Experiments find that CaPd2Ge2 (I4/mmm, ThCr2Si2-type tetragonal, calorimetric) has a Debye temperature of 259 K.

Experiments find that La4Ni3O10 (P21/c, trilayer Ruddlesden-Popper, monoclinic P21/a, calorimetric) has a Debye temperature of 450 K.